Table 3. Bandgap of some solids
Material	$E_g$ (eV)
bismuth pyrotitanate (Bi2Ti2O7)	3.0
titanium(III) oxychloride	1.8
Sr0.97La0.03TiO3	3.12
Ti(SnO2)2	1.5
Ti6Sn5	0
Sr0.93La0.07TiO3	3.15